The band gap of BaSi₂O₂N₂ is approximately 6.6 eV.

Take the band gap of LSO (Lu₂SiO₅) to be approximately 6.6 eV.

Ag₂CdSiS₄ has a 2.56 eV band gap.

Yttrium disilicide is a metallic conductor, and has no band gap.

Calcium disilicide (CaSi₂) has no band gap: it is a metal.

Take the band gap of Cd₄SiSe₆ to be 1.95 eV.